What is the forbidden gap of TlMg? It has none, as it is a metal.

LaMg6Ga6S16's forbidden gap is 3.0 eV.

The forbidden gap in MgGeO3 amounts to 5.68 eV.

Take the forbidden gap of Mg2SnS4 to be 2.05 eV.

$E_g$(MgB7) = 1.9 eV.

The forbidden gap in Mg0.27Zn0.73O amounts to around 3.92 eV.

The forbidden gap of Mg(ScS2)2 is around 3.0 eV.

Mg2Ge and MgBr2 have forbidden gaps of 0.54 and 8.2 eV, respectively.

Another example is MgY2S4, with a forbidden gap of approximately 2.38 eV.